Some typical values of the band gap are 0 eV for Nb3Be, 0 eV for FeBe2, 1.64 eV for Cd0.95Be0.05Te, 2.19 eV for Cs2BiAgBr6, 2.81 eV for Bi2InTaO7 and 0.18 eV for Bi0.6Sb1.4Te3.